Laboratory data

Ca2N (R-3m, powder, 295 K): Fractional coordinate z of Ca on site 6c (0, 0, z), with N at the origin, in R-3m Ca2N compressed to 4.1 GPa; z falls with pressure as the gap between layers closes | experimental | value 0.2662 fraction of c
Nb2AsC (P63/mmc, powder, 293 K): Fractional z coordinate of Nb (height above the carbon plane, in units of c) with 20% of the As replaced by Ge; it is 0.09483 in unsubstituted Nb2AsC | experimental | value 0.09459 fraction of c